YPd₃ is a metallic conductor, and has no band gap.

K₂PdC₂'s band gap is 2.55 eV.

CaPd₂Bi₂ has a band gap of 0 eV. It is a metal.

What is the band gap of Pd1.25Te2? It has none, as it is a metal.

Zr₄Pd₂O is a metal (E_g = 0 eV).

Te₂Pd is a metal, with no band gap.

BaPd(IO₃)₄ has a 1.97 eV band gap.

Palladium(II) selenide (PdSe) (E_g = 0.2 eV) is a narrow-gap material.

Take the band gap of potassium tetrabromopalladate(II) to be around 1.82 eV.

La₃Pd₅Si has no band gap: it is a metal.